AgMg is a metal (E_g = 0 eV). Ag₂WO₄ is characterized by a gap of approximately 3.21 eV. Take the gap of Ag0.65Bi0.45I2 to be 1.5 eV. The accepted value for the gap of Cs₂AgTlBr₆ is 0.95 eV. With a gap of 1.92 eV, KAgCdS₂ is a semiconductor. Consider Ag₂CO₃, which has a gap of 2.5 eV.